ZrS
Band gap: 0 eV

Nd₂SO₂
Band gap: 4.28 eV

CdGa₂S₂Se₂
Band gap: 2.67 eV

CrPS₄ (C2)
Band gap: 2.0 eV

BiCuOS0.5Se0.5
Band gap: 0.89 eV

SnS
Band gap: 1.08 eV

Li₂TeS₃
Band gap: 1.95 eV

BaCu₃InS₄
Band gap: 2.02 eV

Li₂CdGeS₄
Band gap: 3.15 eV

Cu2GeS2.4Se0.6
Band gap: 1.57 eV